The bandgap is 2.4 eV for Cu(OH)Cl, 3.03 eV for Ti0.77Ge0.23O2, 5.4 eV for zinc orthosilicate, 4.3 eV for KY(WO4)2, 0.3 eV for Pr0.5Sr0.5MnO3 and 5.16 eV for Ca5(PO4)2(SiO4).